composition	Néel temperature (lab-measured) [K]
NaVGe2O6 (C2/c, from the magnetic susceptibility, on a powder)	18